Ba2ScTaO6 has a wider band gap (4.66 eV) than copper(II) niobate (CuNb2O6) (1.9 eV).

What is the band gap of rubidium lanthanum tantalate? It is 3.88 eV.

For Rh2O3 (I), the band gap is 1.4 eV.

How wide is the band gap in BYNO (Ba2YNbO6)? It's 3.8 eV.

For NdVO4 (zircon), $E_g$ = 3.72 eV.